The band gap of Al(FeB)2 is 0 eV, as it is metallic.

For RuB2, the band gap is zero.

CeCrB4 is metallic, so its band gap is 0 eV.

The band gap of Zn4B6O12Se is 4.42 eV.

The conduction band of B6Si lies 0.5 eV above its valence band.

How wide is the band gap in Ca2BN2Cl? It's about 3.99 eV.